Laboratory data

formula & method & unit cell \\
\hline
YSi (Cmcm) & experiment & a = 4.25 Å, b = 10.53 Å, c = 3.83 Å \\